Some typical values of the band gap are 0 eV for V3Ir and 1.6 eV for vanadyl molybdate.